Values from experiment

| formula | value [A], measured |
|---|---|
| RbCeS2 (R-3m): Nd-S bond length with all Ce replaced by Nd (RbNdS2, x = 1); it is shorter than the Ce-S bond of 2.888 Å in RbCeS2 from the same study | 2.8546 |
| ZnS (F-43m): Cubic lattice constant of zinc-blende Zn1-xCoxS extrapolated to x = 1 (hypothetical sphalerite CoS, all Zn replaced by Co) from lattice constants measured on crystals with x up to about 0.285; it is the end point of the measured trend, not a measured compound | 5.343 |
| Cr (Im-3m, powder, 295 K): Cubic lattice constant of bcc Cr at room temperature under a quasi-hydrostatic pressure of 12.71 GPa (down from 2.886 A at zero pressure) | 2.832 |
| C22H14 (P-1, powder): Lattice constant c (longest axis) of pentacene at 4.96 GPa hydrostatic pressure, down from 14.615 A at ambient pressure | 13.783 |